For LuNi4P2, the energy gap is zero.

TlDyP2Se6 is characterized by an energy gap of 2.03 eV.

The valence and conduction bands of gallium phosphate (GaPO4) are separated by approximately 7.1 eV.

The energy gap of Ag6PS5Br (1.95 eV) is narrower than that of Rb2MnP2Se6 (2.41 eV).

Rb4GeP4Se12 (Eg = 2.0 eV) is a semiconductor.